Energy gap
- Pb0.91Ge0.09Se: 0.28 eV
- Cs4PbBr6: 3.9 eV
- CsPb2Br5: 3.4 eV
- SrPbO3: 1.76 eV
- AgPbBiSe3: 0.48 eV
- Pb3O4: 2.14 eV
- Sr0.25Pb1.75GeSe4: 1.45 eV
- PbBi2O6: 1.92 eV
- PbGa2GeS6: 2.37 eV
- Ag2PbSiS4: 1.87 eV